Values from experiment

composition, source, value [A per unit Hf mole fraction]
"Ta (Im-3m, polycrystal): Initial slope da/dx of the cubic lattice constant of bcc Ta(1-x)Hf(x) with Hf atomic fraction x, at low Hf content (positive: Hf expands the lattice; uncertainty 0.007)", experimental, 0.271